Table 9. Band gap of some solids
Material	Eg (eV)
Sr2Ti0.6Mn0.4O4	1.8
lithium peroxide (Li2O2)	3.0
tellurium dioxide (TeO2)	3.8
KSrCO3F	6.36
Sr0.5Rb0.5BiO3	0
samarium orthoferrite (SmFeO3)	2.06